Ba2ZnS3 has a 3.18 eV gap. Ba3Ta2Se9 and Ba4Ge3S9Cl2 have gaps of 1.6 and 2.91 eV, respectively. The gap is 3.09 eV in K2BaSnS4, against 2.2 eV in BaCu3GaS4. BaSn3 is a metallic conductor, and has no gap. BaAu2S2 is a semiconductor whose gap is around 2.49 eV. The gap in BaHf0.331Zr0.669S3 amounts to 1.88 eV. The conduction band of BaBiTe3 lies 0.26 eV above its valence band. It takes 0.97 eV to lift an electron across the gap of Ba3SnSb2Se8.